BaMn2As2 possesses an energy gap of approximately 0.86 eV. MnTa3S6 is a metal (E_g = 0 eV). Mn2V2O7's energy gap is 1.75 eV. Mn3P has an energy gap of 0 eV. It is a metal. Mn is a metal, with no energy gap. For Co2MnSi, the energy gap is zero.